Experimental results

[experimental] Tl9.8Sm0.2Te6 (I4/mcm, load 0.196 N): Vickers hardness = 1.13 GPa